Experiments find that PrMn2Si2 (I4/mmm) has a unit cell of c = 10.557 Å.
Experiments find that C7H6CoN4 (C2/c, 298 K) has a unit cell of 12.00 Å³ per atom.
Experiment gives In2.667S4 (Fd-3m) a unit cell of a = 10.772 Å.
Experiments find that Ca3Ru2O7 (Cmc21, n=2 Ruddlesden-Popper, Bb21m setting) has a unit cell of a = 5.365 Å.
Experiments find that Pr0.14Zr1.86Sb (I4/mmm) has a unit cell of a = 4.156 Å, c = 15.926 Å.
Experiments find that Ba6V4S11O5 (Pnma, 293 K) has a unit cell of a = 23.258 Å, b = 13.85 Å, c = 7.529 Å, 23.32 Å³ per atom.
Experiments find that Fe0.25Co0.75Sb2O4 (P42/mbc, 300 K) has a unit cell of a = 8.527 Å, c = 5.927 Å.
Experiments find that NbSe2 (P-6m2) has a unit cell of a = 3.48 Å, c = 25.45 Å, 22.24 Å³ per atom.